BaZrS3
Band-gap energy: 1.81 eV

Pb5S2I6
Band-gap energy: 1.8 eV

SrCdSiS4
Band-gap energy: 3.61 eV

Lu2S3
Band-gap energy: 3.18 eV